YZnAsO is a semiconductor. Its band gap is approximately 1.9 eV.

Yb2Ni12As7 is a metal, with no band gap.

How wide is the band gap in As2O3? It's 4.0 eV.

Another example is Eu(ZnAs)2, with a band gap of approximately 1.12 eV.

ZrAs has a band gap of 0 eV. It is a metal.

It takes around 1.2 eV to lift an electron across the band gap of RuAsS.